Table 4. Band gap of some solids
Material	Eg (eV)
Co2Ge3Te3	0.77
CoTeO4	2.42
Sr2CoGe2S6O	2.77
Li2CoSnS4	2.42